| formula | nanoindentation hardness [GPa], experimental |
|---|---|
| Ti0.65Ta0.11V0.24C (Fm-3m, load 0.006 N) | 32.2 |